Laboratory data

[experimental] BiSCl0.4992I0.5008 (Pnma): unit cell = a = 8.322 Å, b = 4.091 Å, c = 9.972 Å
[experimental] Ni0.65Mn0.35 (Fm-3m): unit cell = a = 3.654 Å
[experimental] Nb0.3Ti0.7S2 (P-3m1): unit cell = a = 3.391 Å, c = 5.749 Å
[experimental] NbB (Cmcm): unit cell = a = 3.297 Å, b = 8.722 Å, c = 3.165 Å
[experimental] CaV3O7 (Pnma, 262 K): unit cell = a = 10.442 Å, b = 10.367 Å, c = 5.291 Å, 13.02 Å³ per atom
[experimental] TbB4 (P4/mbm): unit cell = a = 7.12 Å, c = 4.042 Å, 10.25 Å³ per atom
[experimental] C19H15NO6S4 (P-1, 300 K): unit cell = 11.40 Å³ per atom
[experimental] LaBi3 (Pm-3m): unit cell = a = 4.99 Å
[experimental] NaSmP2S6 (P21/c): unit cell = 21.80 Å³ per atom
[experimental] LiBiS2 (Fm-3m): unit cell = a = 5.58 Å
[experimental] NaHF2 (R-3m): unit cell = a = 3.457 Å, c = 13.917 Å, 12.00 Å³ per atom
[experimental] H12OsC2SN2Cl3 (P21/c, 293 K): unit cell = 11.84 Å³ per atom